CsHfCuS3
Energy gap: 1.7 eV

Cu2SrGeS4
Energy gap: 2.8 eV

Cu2MgSn3S8
Energy gap: 1.65 eV

Cu2ZnSnS0.92Se3.08
Energy gap: 1.19 eV

Zr0.2Ti0.8S3
Energy gap: 1.19 eV

CsAgCdS2
Energy gap: 2.42 eV

Cu3DyS3
Energy gap: 1.6 eV

PtS
Energy gap: 0.64 eV

NbPbS3
Energy gap: 0 eV

Ti3S
Energy gap: 0 eV